Experimental results

Measurements on Sr3Ir2O7 (Ccce, bilayer Ruddlesden-Popper, for Ir) yield an ordered moment of 0.35 μB. Measurements on TlCu1.73Fe0.27Se2 (I4/mmm, ThCr2Si2-type body-centred tetragonal, for Fe, 0 K) yield an ordered moment of 0.97 μB.